Table 1. Band-gap energy of some solids
Material	$E_g$ (eV)
Ho3GaS6	3.03
Pb2As2S5	1.64
RuAsS	1.2
K2Hg3Sn2S8	2.4
K2BaP2S6	4.1
Bi1.1Sb0.9Te2S	0.36
Zn2In2S5	2.62
Ca2SnS4	2.32
Cs2CdGe3S8	3.38
SnS0.34Se1.66	1.41